| Compound | Band gap (eV) |
|---|---|
| RbHgSbSe3 | 1.75 |
| RbSc(SeO3)2 | 4.9 |
| Rb3Bi2Br9 | 2.62 |
| Rb2MnP2Se6 | 2.41 |
| RbCuZrS3 | 1.44 |
| Rb7Sb3Cl16 | 3.27 |